What is the band gap of trithorium tetranitride? It is around 1.7 eV.

ThSO is a semiconductor with a band gap of about 2.22 eV.